The band gap of SrRbFe4As4 is 0 eV, as it is metallic. AsHfOs is a metal (E_g = 0 eV). SrCu2As2 is metallic, so its band gap is 0 eV. AgCdAsS3 has a wider band gap (2.2 eV) than In0.821Ga0.179As (0.54 eV). It takes around 0.6 eV to lift an electron across the band gap of FeAsSe.